Some typical values of the band gap are 1.78 eV for CsInSn₂Se₆, 2.7 eV for Bi₂InNbO₇, 1.65 eV for CuGa0.95In0.05Se2, 0 eV for In₃Ir, 0.17 eV for indium(III) antimonide (InSb), 0 eV for InMo₆Se₈, 0.36 eV for indium(III) arsenide, 2.05 eV for AgIn0.95Sn0.05O2, 0.77 eV for AuIn₅Te₈ and 0 eV for Ce₃PtIn₁₁.